Values from experiment

BaC2 (I4/mmm, powder): Pressure at which tetragonal I4/mmm BaC2 (sixfold coordination) transforms reversibly, on compression, to the rhombohedral R-3m phase (eightfold coordination, distorted CsCl type); R-3m is the high-pressure phase | measured | value 4 GPa
Zr (P6/mmm, omega (hexagonal) to beta (bcc)): omega to beta (bcc) transition | measured | value 33 GPa
LaPt2Si2 (P4/nmm, CaBe2Ge2-type tetragonal): critical pressure where CDW order vanishes | measured | value 2.4 GPa
ZnSe (P63mc): Elastic constant c12, in cubic axes, of ZnSe in the zinc-blende form instead of wurtzite (the zinc-blende value itself, not a difference) | measured | value 50.6 GPa
Se (R-3m, powder, 295 K): Bulk modulus B0, extrapolated to zero pressure, of a third-order Birch-Murnaghan fit to the volume of beta-Po-type Se against pressure at about 94-120 GPa (with V0 = 20.1 A^3 per atom and B0' = 3.77) | measured | value 83 GPa
VSe2 (P-3m1, 1T trigonal to monoclinic C2/m 3x1x1 superstructure, 240 K): trigonal P-3m1 to monoclinic C2/m superstructure at 240 K | measured | value 12 GPa
FeAl2O4 (Fd-3m, powder, cubic spinel to tetragonal spinel, 300 K): cubic Fd-3m to tetragonal I41/amd on compression | measured | value 18 GPa
BaO2 (I4/mmm, powder, tetragonal CaC2-type to orthorhombic Cmmm): I4/mmm to Cmmm, earlier experiment | measured | value 34 GPa
SbI3 (R-3): Hydrostatic pressure at which the difference between the short and long Sb-I bonds of rhombohedral SbI3 is suppressed | measured | value 2 GPa
PbF2 (Fm-3m, powder): Isothermal bulk modulus of PbF2 in the cotunnite (Pnma) structure, with K' fixed at 4, against 62 GPa quoted for the fluorite structure | measured | value 72 GPa
BaTi(SiO3)3 (P-6c2): Isothermal bulk modulus K0 from the shrinking of the cell volume under hydrostatic pressure from 0 to 4.1 GPa, with d(ln V)/dP = -1/K0 at zero pressure and K' fixed at 4 | measured | value 117.9 GPa
BaS (Fm-3m, powder): Pressure at which BaS transforms on compression from rocksalt (B1) to the CsCl type (B2, Pm-3m): 6.5 GPa; the CsCl phase then persists to at least 89 GPa | measured | value 6.5 GPa